Table 5. Band gap of some solids
Material	Eg (eV)
TiN	0
ZrTiO₄	3.65
TiSi	0
Ti₇₅Ta₂₅	0
Cs₂TiI₂Br₄	1.38
BaLa₂Ti₃O₁₀	3.33